formula, source, unit cell
"HoBi2BrO4 (P4/mmm, powder)", experimental, "a = 3.867 Å, c = 9.146 Å"
"Cu0.095Zn0.905Cr2Se4 (Fd-3m, 295 K)", experimental, a = 10.484 Å
NiH14SO11 (P212121), experimental, "a = 6.81 Å, b = 11.82 Å, c = 12.02 Å, 8.96 Å³ per atom"
Ca2SiO4 (P21/c), experimental, 12.32 Å³ per atom
Tl9SbTe6 (I4/m), experimental, "a = 8.829 Å, c = 13.001 Å"
"CuTe (Pmmn, powder)", experimental, c = 6.95 Å
"BaSnS2 (P21/c, powder, monoclinic, P21/c setting)", experimental, "a = 6.092 Å, b = 12.162 Å, c = 6.246 Å"
"Sr2CrTaO6 (I4/m, powder)", experimental, a = 5.583 Å
"Ho11Pd4In9 (Cmmm, powder)", experimental, "a = 14.45 Å, b = 21.743 Å, c = 3.633 Å"
"V6NiH16C4N4O14 (Cmce, 296 K)", experimental, "a = 16.597 Å, b = 6.62 Å, c = 17.117 Å, 10.45 Å³ per atom"
Fe2Cu2Ge4O13 (P21/m), experimental, 11.88 Å³ per atom
"TaIrGe (F-43m, powder, cubic half-Heusler (LiAlSi-type))", experimental, a = 5.966 Å
"Cr0.48Mn0.48Fe0.48Co0.48Ni0.48Ga0.6O4 (Fd-3m, cubic spinel)", experimental, a = 8.34 Å
TaCoB2 (Pnma), experimental, c = 8.191 Å
"H4C3N3 (C2/c, 173 K)", experimental, 9.08 Å³ per atom
LiCu2P2 (I4/mmm), experimental, "a = 3.887 Å, c = 9.55 Å, 14.43 Å³ per atom"
VCu3S4 (P-43m), experimental, "a = 5.391 Å, 19.59 Å³ per atom"
"C5H3ClNO2 (P-1, 200 K)", experimental, 12.06 Å³ per atom
GdIr2 (Fd-3m), experimental, "a = 7.55 Å, 17.93 Å³ per atom"
Ag0.3Te0.7 (Pm-3m), experimental, a = 3.06 Å
CaRh2 (Fd-3m), experimental, a = 7.525 Å
LaSF (P4/nmm), experimental, "a = 4.04 Å, c = 6.97 Å, 18.96 Å³ per atom"
"Rb2CuCl4 (Cmce, powder, 295 K)", experimental, a = 15.54 Å
Ru0.398Rh0.602 (P63/mmc), experimental, "a = 2.712 Å, c = 4.336 Å"